Another example is PbTe0.55Se0.35S0.1, with a band gap of around 0.32 eV. PbS0.5Se0.5 is a narrow-gap material. Its band gap is around 0.33 eV. For Na2ZnGe2Se6, Eg = 2.36 eV. The band gap of AgAlP2Se6 is 2.42 eV.